Laboratory data

formula, source, unit cell
PrIn2Pd (I4mm), measured, "a = 13.977 Å, c = 9.255 Å"
"LaMnSbO (P4/nmm, powder, 272 K)", measured, a = 4.247 Å